What is the band gap of Cu1.95Zn1.1Sn0.96Se4? It is 1.01 eV. The accepted value for the band gap of Ba2As2Se5 is approximately 1.45 eV. La2Se3 exhibits a band gap of 2.3 eV. Tl2SnSe3's band gap is around 1.3 eV.